Experimental results

As measured, SiC (P63mc, 6-layer polytype, (0001) face) is found to have a Vickers hardness of 25 GPa.